Values from experiment

composition & method & value [g/cm3] \\
\hline
SiO2 (Cc): Approximate density of SiO2 as rutile-type stishovite (P42/mnm), against 2.26-2.27 g/cm3 for monoclinic Cc low tridymite in the same table; changing tridymite to stishovite raises the density by about 90% & experiment & 4.3 \\
Al2SiO5 (Pnma): Zero-pressure density of kyanite III, the monoclinic high-pressure form of Al2SiO5 made above about 17 GPa and 2300-2500 K (the density of that phase itself, not a difference from Pnma sillimanite) & experiment & 3.982 \\